| Crystal | Forbidden gap (eV) |
|---|---|
| copper zinc germanium selenide | 1.63 |
| trinickel tetraselenide | 0 |
| Pr₄Se₃O₄ | 1.87 |
| Ag₂ZnSiS₄ | 3.28 |
| Si₃(BiO₃)₄ | 4.35 |
| Cu₂CdSiS₄ | 2.45 |
| Cu₆Si₆O₁₈ | 3.52 |
| YCo₉Si₄ | 0 |
| osmium disilicide | 1.4 |
| CaPtSi₃ | 0 |